LaPt5 is metallic, so its band gap is 0 eV.

The band gap of CePt5 is 0 eV, as it is metallic.

What is the band gap of potassium hexaiodoplatinate(IV)? It is approximately 1.36 eV.

Platinum digermanide is a metal (Eg = 0 eV).

Pt2SnU2 has no band gap: it is a metal.

Pb4Pt is a metal, with no band gap.

What is the band gap of Al2Pt? It has none, as it is a metal.

PtSb has a band gap of 0 eV. It is a metal.

Cesium chloroplatinate possesses a band gap of about 2.16 eV.

For NiPtSi, the band gap is zero.